BaF2 (Fm-3m) | experimental | Ce3+ absorption energy 4.25 eV